Laboratory data

Measurements on Cu2SnS3 (Cc, 293 K) yield a unit cell of 20.06 Å³ per atom. Measurements on Ni45Pt55 (Fm-3m) yield a unit cell of a = 3.77 Å. By experiment, one obtains for Sr3LaTa3O12 (R-3m) a unit cell of a = 5.654 Å, c = 27.245 Å. By experiment, one obtains for FeSe0.8S0.2 (P4/nmm) a unit cell of a = 3.754 Å, c = 5.442 Å. By experiment, one obtains for Hf(CuP)2 (P-3m1, powder) a unit cell of a = 3.799 Å, c = 6.16 Å. By experiment, one obtains for SrLaGaO4 (I4/mmm) a unit cell of a = 3.843 Å, c = 12.68 Å. Measurements on KCd13 (Fm-3c) yield a unit cell of a = 13.785 Å, 23.39 Å³ per atom. By experiment, one obtains for CsMoPO6 (Fddd) a unit cell of a = 10.971 Å, b = 12.601 Å, c = 16.035 Å, 15.39 Å³ per atom. Measurements on KLaTe2 (R-3m) yield a unit cell of a = 4.666 Å. Measurements on CrTe2 (P-3m1, powder) yield a unit cell of a = 3.788 Å, c = 6.103 Å. Measurements on La2Sn2O7 (Fd-3m) yield a unit cell of a = 10.711 Å. Measurements on C10H14N4NiO10 (P-1, 296 K) yield a unit cell of a = 6.289 Å, b = 8.31 Å, c = 8.462 Å.